formula	unit cell (measured)
Rb6Ba4Cu12Se13 (Im-3, 273 K)	a = 12.174 Å, 25.77 Å³ per atom
HfPtSi (Pnma, powder)	a = 6.549 Å, b = 3.883 Å, c = 7.506 Å
LiV(GeO3)2 (P21/c, 293 K)	a = 9.851 Å, b = 8.754 Å, c = 5.395 Å
Na2BSO4F3 (P-1, powder)	a = 6.603 Å, b = 6.633 Å, c = 6.635 Å
La0.4Y1.6MgTi0.998Mn0.002O6 (P21/c)	a = 5.341 Å, b = 5.589 Å
As3Pb5ClO9 (P63)	a = 10.28 Å, c = 7 Å, 17.80 Å³ per atom
Na2MgGaF7 (Imma, powder)	a = 7.16 Å, b = 10.16 Å, c = 7.42 Å
Bi1.5Mg0.375Fe0.375Ta1.5O7 (Fd-3m, cubic pyrochlore)	a = 10.51 Å